Table 1. Band gap of some solids
Material	E_g (eV)
OsP4	0.4
SrZn2P2	1.7